The band gap in SnP2S6 amounts to about 2.3 eV.

It takes 1.5 eV to lift an electron across the band gap of LaZnPO.

SrPd2P2 is a metal ($E_g$ = 0 eV).

The accepted value for the band gap of Cd2P3I is approximately 1.74 eV.

Consider TlSbP2S6, which has a band gap of 2.34 eV.

Another example is KAgPSe3, with a band gap of about 2.39 eV.

The accepted value for the band gap of iron diphosphide is 0.37 eV.

NaSnP's band gap is 0.95 eV.

Calcium diphosphate is known to have a band gap of 8.3 eV.

PrOs4P12 is a metal ($E_g$ = 0 eV).